Values from experiment

Measurements on Mo6PrS8 (R-3, roughly) yield a superconducting temperature of 4 K.
By experiment, one obtains for CoSi2 (Fm-3m, roughly) a superconducting temperature of 1.2 K.